Table 8. Band gap of some solids
Material	E_g (eV)
Li2Nd2Ti3O10	3.65
neodymium stannate	3.5
NdNiO3	0.2
neon (Ne)	21.58